The forbidden gap of CoTeO4 is 2.42 eV.

Take the forbidden gap of bismuth tellurium chloride (BiTeCl) to be about 0.7 eV.

CsZnErTe3 is a semiconductor. Its forbidden gap is 2.12 eV.

Sr2NiTeO6 has a 3.71 eV forbidden gap.